| Compound | Bandgap (eV) |
|---|---|
| barium titanium selenide (BaTiSe₃) | 0.2 |
| Nb0.1Ti0.9 | 0 |
| Ti0.99Cu0.01O2 | 3.08 |
| Ti0.997V0.003O2 | 3.16 |
| titanium hydride | 0 |
| Ti₃S | 0 |